HfSi2 is a metal (Eg = 0 eV). Si is a semiconductor whose band gap is 1.12 eV. ReSi2 is a narrow-gap material with a band gap of approximately 0.13 eV. Co2Si has no band gap: it is a metal. U2Co3Si5 is a metallic conductor, and has no band gap. Another example is Si4P4Ru, with a band gap of approximately 1.9 eV. For U3Si2, the band gap is zero. PtSi is a metallic conductor, and has no band gap. For YFe2SiC, the band gap is zero. Li2In2SiSe6 possesses a band gap of 2.54 eV.